Ba0.95Eu0.05TiO3 (P4mm, doped, tetragonal perovskite, 300 K) by measurement -> bulk modulus 116 GPa
Ca(FeO2)2 (Pnma) by measurement -> bulk modulus 159 GPa
Fe2SiO4 (Pnma, 295 K) by measurement -> bulk modulus 134 GPa
Gd2SrAl2O7 (I4/mmm, polycrystal) by measurement -> bulk modulus 174.5 GPa
CuFe2S3 (Pnma, powder, orthorhombic cubanite, 300 K) by measurement -> bulk modulus 64 GPa
CoS2 (Pa-3) by measurement -> bulk modulus 94 GPa
Mn3O4 (I41/amd) by measurement -> bulk modulus 132.6 GPa
TiS2 (P-3m1, by x-ray diffraction under pressure) by measurement -> bulk modulus 45.9 GPa
CaTiO3 (Pnma, orthorhombic perovskite, 300 K) by measurement -> bulk modulus 181 GPa
Ti(CoO2)2 (Fd-3m) by measurement -> bulk modulus 175 GPa
BN (P63mc, powder) by measurement -> bulk modulus 375 GPa
Ti2AlC0.5N0.5 (P63/mmc, 300 K) by measurement -> bulk modulus 152 GPa